Table 6. Band gap of some solids
Material	E_g (eV)
Li2CdGeSe4	2.5
GeP	0.9